Band gap
- VS4: 1.0 eV
- Cs2Hg6S7: 1.63 eV
- PbTe0.55Se0.35S0.1: 0.32 eV
- Cu2ZnSn0.5Ge0.5S4: 1.94 eV
- Sm4GaSbS9: 2.23 eV
- CuY3GeS7: 2.12 eV